The valence and conduction bands of Ga0.2In0.8P are separated by 1.54 eV.

How wide is the energy gap in iron diphosphide? It's 0.37 eV.

GaAs0.4P0.6 possesses an energy gap of 2.1 eV.

Ga0.51In0.49P is known to have an energy gap of 1.9 eV.

LaOs₄P₁₂ is a metallic conductor, and has no energy gap.

The energy gap in rhodium diphosphide amounts to about 1.0 eV.

For K₂Ce(PO₄)₂, Eg = 2.46 eV.

Another example is KPAuSe₃, with an energy gap of 1.93 eV.

How wide is the energy gap in CrPS₄ (C2)? It's 2.0 eV.

Al1.04In0.96P2 is a semiconductor with an energy gap of 2.3 eV.